CeIr2B2 has no forbidden gap: it is a metal.

For Ir2La, the forbidden gap is zero.

Y3Ir is a metal, with no forbidden gap.

GeHfIr is a metal, with no forbidden gap.

YIr2Si2 is a metal, with no forbidden gap.

Ir3Si5Y2 is metallic, so its forbidden gap is 0 eV.

For CeIr3, the forbidden gap is zero.

For GeIrZr, the forbidden gap is zero.

For Ge5Ir3La2, the forbidden gap is zero.

Ti3Ir is metallic, so its forbidden gap is 0 eV.